Table 6. Band gap of some solids
Material	E_g (eV)
copper magnesium tin sulfide	1.6
magnesium silicon nitride (MgSiN2)	5.6
magnesium heptaboride (MgB7)	1.9
magnesium oxide (MgO)	7.8
MgMo6S8	0
LiMgP	2.43